FePt (P4/mmm, film, (001) face): Low-temperature Fe 3d moment (spin plus orbital) per Fe atom in ultrathin L10 FePt(001) films, down to a single Fe plane, sandwiched between Pt layers (not bare): lower end of the reported range of 2.6 to 2.7 muB, close to the bulk value of 2.8 muB, so thinning barely changes the moment by measurement -> value 2.6 muB per Fe atom
FeSi (P213, polycrystal): Approximate spontaneous magnetic moment, per Fe atom, in the helimagnetic state of B20 FeSi with 50% of the Fe replaced by Rh, Fe0.5Rh0.5Si by measurement -> value 0.48 muB per Fe atom